Ag8GeS6 has a band gap of about 1.39 eV. SnS1.25Se0.75 is a semiconductor with a band gap of 1.71 eV.